Table 3. Band gap of some solids
Material	$E_g$ (eV)
AgInSe2	1.23
Ce2CoIn8	0
In0.821Ga0.179As	0.54
Zn2InGaO5	3.23
In(PO3)3	5.6
CeIn2Ni9	0